SrAlSi is a metal (Eg = 0 eV). Consider Si0.046Ge0.945Sn0.009, which has a band gap of about 0.7 eV. Dipalladium silicide (Pd₂Si) is a metal (Eg = 0 eV). Lanthanum disilicide (LaSi₂) is a metal, with no band gap. The band gap of calcium disilicide (CaSi₂) is 0 eV, as it is metallic. The band gap of iron disilicide (0.85 eV) is narrower than that of Ca₃SiO (0.87 eV). For zinc silicon diphosphide (ZnSiP₂), Eg = 2.1 eV. LaFeSiH is a metallic conductor, and has no band gap. It takes 5.1 eV to lift an electron across the band gap of cadmium metasilicate (CdSiO₃).